NaGe₃P₃ is a semiconductor whose band gap is around 2.06 eV.

Cd₃PCl₃ is a semiconductor. Its band gap is approximately 2.7 eV.

Another example is Cs₃AuP₂Se₈, with a band gap of 2.24 eV.

TlErP₂Se₆ has a wider band gap (2.13 eV) than ZnSiP₂ (2.1 eV).

With a band gap of 2.37 eV, Ag1.5Cu1.5PS4 is a semiconductor.

OsP₂ is known to have a band gap of 1.2 eV.

Rb₄GeP₄S₁₂ has a band gap of 3.0 eV.

NaMnPO₄ exhibits a band gap of 5.18 eV.

YOs₄P₁₂ has no band gap: it is a metal.